The conduction band of Pb₇Bi₄Se₁₃ lies approximately 0.29 eV above its valence band. Nb₃Se₁₂I is characterized by a band gap of 0.2 eV. Sm₄Se₃O₄ possesses a band gap of about 1.9 eV. Take the band gap of Ga2.25As0.75Se2.25 to be 1.7 eV. Eg(Sr₂GeSe₄) = 2.0 eV. Lu₂EuSe₄ is a semiconductor. Its band gap is 1.7 eV. BaFe₂Se₃ exhibits a band gap of about 0.25 eV. It takes approximately 2.31 eV to lift an electron across the band gap of Cs₂ZnGe₃Se₈. Li0.5Ag0.5GaSe2 is known to have a band gap of 2.2 eV. CaFeSeO (Pnma) is characterized by a band gap of approximately 1.83 eV.